Some typical values of the gap are 1.18 eV for FeSi₄P₄, 1.29 eV for SrCd₂P₂, 2.89 eV for Na0.3K0.7Ag2PS4, 2.57 eV for Pb₂P₂S₆, 0.62 eV for Ge₃₀P₁₆Te₈, 1.0 eV for RhP₂, 0.4 eV for LaZn₃P₃, 2.1 eV for ZnSiP₂, 2.2 eV for Cu₆PS₅Br and 0 eV for MoNiP.